The accepted value for the band gap of InS is 1.9 eV.

InRh2U2 is a metal ($E_g$ = 0 eV).

The band gap in CsIn0.33W1.67O6 amounts to approximately 3.5 eV.

The accepted value for the band gap of HgIn2Te4 is around 0.86 eV.

NaIn5S8 has a band gap of 2.4 eV.

The band gap of InTe is approximately 0.22 eV.